Values from experiment

When Zr0.8182Sc0.1818O1.9091 (P42/nmc, nanostructure) is measured, the unit cell is c = 5.089 Å.